Gap
- Ba₂GdSbO₆: 4.46 eV
- Ge₂Zr: 0 eV